| Crystal | E_g (eV) |
|---|---|
| Gd2Ti2S2O5 | 1.88 |
| BIT (Bi4Ti3O12) | 3.1 |
| holmium(III) oxide | 5.3 |
| Ho4O4Se3 | 1.34 |
| BaV2SeO8 | 2.13 |
| Ti0.997V0.003O2 | 3.16 |